For lanthanum scandate, E_g = 6.0 eV. With a band gap of 4.52 eV, scandium iodate (Sc(IO3)3) is a wide-gap material. Re2Sc has no band gap: it is a metal. Scandium monosulphide (ScS) is a metal, with no band gap. Another example is Mg(ScS2)2, with a band gap of about 3.0 eV. Sc3Rh is a metallic conductor, and has no band gap.